Cu4SnS4 exhibits a bandgap of approximately 0.92 eV. The bandgap of Ag3Sn is 0 eV, as it is metallic. NbSn2 is a metallic conductor, and has no bandgap. RbSn2Br5 exhibits a bandgap of about 3.08 eV. Consider SnO, which has a bandgap of around 0.7 eV. NbNi2Sn is a metal, with no bandgap.